Values from experiment

When C (P63/mmc, monolayer, graphene monolayer) is measured, the work function is 4.6 eV.
When Ni (Fm-3m, surface, (111) face, fcc) is measured, the work function is 5.4 eV.
Researchers measured Os (P63/mmc) and found that its work function is 4.8 eV.
When Ru (P63/mmc, surface, (100) face, hcp) is measured, the work function is 5.1 eV.
Researchers measured Au (Fm-3m, (111) face) and found that its work function is 5.3 eV.
Researchers measured ZnO (P63mc, surface, (001) face) and found that its work function is 3.7 eV.
Researchers measured Te2Mo (P63/mmc, film, 5.6 nm) and found that its work function is 4.6 eV.
When CH(NH2)2SnBr3 (Pm-3m, film) is measured, the work function is 4.9 eV.